Consider SrZnGeS₄, which has a band gap of around 3.63 eV.

The accepted value for the band gap of Tl₄GeS₄ is 2.1 eV.

With a band gap of around 2.7 eV, BaSF is a semiconductor.

SrLaCuS₃ (Eg = 1.86 eV) is a semiconductor.

Tl₂S₅ is characterized by a band gap of about 1.5 eV.

Take the band gap of LaS0.813Se0.187F to be 2.53 eV.

Ga₂Sn₂S₅ has a 2.14 eV band gap.

For ThS, the band gap is zero.

The band gap is 2.51 eV in Li₂PbSiS₄, against 1.6 eV in Pb₉As₄S₁₅.